Reported measurements

When Ce2W3O12 (C2/c) is measured, the unit cell is 14.71 Å³ per atom. When TbCuSeO (P4/nmm) is measured, the unit cell is a = 3.906 Å, c = 8.717 Å. When (NH4)2CuCl2Br2 (Cmce, powder) is measured, the unit cell is a = 16.15 Å, b = 7.244 Å, c = 7.244 Å. Researchers measured LiCoF4 (P21/c) and found that its unit cell is 10.65 Å³ per atom. When Na5Co2S4Br (I4mm, 293 K) is measured, the unit cell is a = 9.146 Å, c = 6.256 Å. Researchers measured HoGe2Pd2 (I4/mmm) and found that its unit cell is a = 4.214 Å, c = 10.017 Å, 17.78 Å³ per atom. Researchers measured Ba2.5Sr0.5V2O8 (R-3m) and found that its unit cell is a = 5.762 Å, c = 21.105 Å. When CsYb3F10 (P63mc) is measured, the unit cell is a = 7.999 Å, c = 17.078 Å, 16.90 Å³ per atom. Researchers measured Fe2.66Al0.19O4 (Fd-3m) and found that its unit cell is a = 8.373 Å. When La6P17Pd6 (I-43m) is measured, the unit cell is a = 10.411 Å, 19.46 Å³ per atom. Researchers measured Mn2B0.988 (Fddd) and found that its unit cell is c = 14.54 Å. Researchers measured CdC6O4N2H2 (P21/c, 298 K) and found that its unit cell is 11.25 Å³ per atom. When BaMg2Si2O7 (C2/c) is measured, the unit cell is 13.19 Å³ per atom. When K3Ge4Au (Pmmn) is measured, the unit cell is a = 6.655 Å, b = 11.911 Å, c = 6.081 Å, 30.13 Å³ per atom. When CaCO3 (R-3c) is measured, the unit cell is a = 4.984 Å, c = 17.038 Å, 12.22 Å³ per atom. Researchers measured Ba2Ca2B4O10 (P21/c, powder, monoclinic, P21/c setting, 298 K) and found that its unit cell is a = 6.574 Å, b = 20.553 Å, c = 8.198 Å. Researchers measured YbCrO3 (Pnma, powder) and found that its unit cell is a = 5.489 Å, b = 7.471 Å, c = 5.183 Å. When Si (Ia-3, polycrystal) is measured, the unit cell is a = 6.628 Å. Researchers measured AgBiP2S6 (P-1, 293 K) and found that its unit cell is 21.67 Å³ per atom. Researchers measured K5NaP3H3O12 (Pna21, 100 K) and found that its unit cell is a = 22.402 Å, b = 9.979 Å, c = 5.822 Å, 13.56 Å³ per atom. When CdIn2S4 (Fd-3m) is measured, the unit cell is a = 10.797 Å, 22.48 Å³ per atom. Researchers measured GaIr (Pm-3m) and found that its unit cell is a = 3.004 Å, 13.55 Å³ per atom. Researchers measured Cr2NiO4 (Fd-3m, 302 K) and found that its unit cell is a = 8.309 Å, 10.24 Å³ per atom. Researchers measured HC3ClO (P21/c, 90 K) and found that its unit cell is 13.34 Å³ per atom.